The gap of Ba2YInTe5 is 1.36 eV.

Yttrium sesquicarbide (Y2C3) has no gap: it is a metal.

Yttrium platinum antimonide (YPtSb) has a 0.16 eV gap.

Pd2YSn has no gap: it is a metal.